The valence and conduction bands of Cs₃Sb₂Br₉ are separated by approximately 2.36 eV.

Bi₂BrIO₂ has a 1.86 eV band gap.

AsSBr has a wider band gap (2.5 eV) than Cs3Bi1.2Sb0.8Br9 (2.47 eV).